Sc₆RhTe₂ is a metal, with no bandgap. Consider CuTeBr, which has a bandgap of around 1.4 eV. With a bandgap of about 2.6 eV, Hg₃Te₂UCl₆ is a semiconductor. For Zn₃Ga₂Te₆, the bandgap is 1.53 eV. For Mn₃TeO₆, the bandgap is 2.6 eV. What is the bandgap of Ge₃Bi₂Te₆? It is around 0.24 eV. It takes 3.0 eV to lift an electron across the bandgap of K₂ZnTe₂. CuGaTe₂ is a semiconductor. Its bandgap is 1.23 eV. CoGeTe ($E_g$ = 0.6 eV) is a semiconductor. Consider Ga₂Te₃, which has a bandgap of 1.1 eV.